{"formula": "Si2Mo (I4/mmm, 1423 K): Solid solubility limit of Pt in tetragonal MoSi2 at 1150 °C: the highest Pt content found in the MoSi2 phase in equilibrium with neighbouring Mo-Pt-Si phases, in at.% of all atoms (an upper bound; 0.7 at.% is about 2% of the Mo sites, and three-phase alloys gave 0.2 to 0.3 at.%)", "source": "measured", "value [at.% Pt]": 0.7}